Values from experiment

| compound | unit cell, measured |
|---|---|
| Li4Ca3Si2N6 (C2/m, 295 K) | b = 9.704 Å |
| TbAuIn (P-62m, powder, 1.5 K) | a = 7.642 Å, c = 3.883 Å |
| NaY(WO4)2 (I41/a) | a = 5.205 Å, c = 11.282 Å |
| TeI (P-1) | a = 8.201 Å, b = 9.952 Å, c = 7.995 Å |